Reported measurements

Q: What core-level binding energy has been measured for ZrB2 (P6/mmm, for the 3d5/2 line, counted from the Fermi level, by x-ray photoemission, on an epitaxial film, for Zr)?
A: 178.9 eV.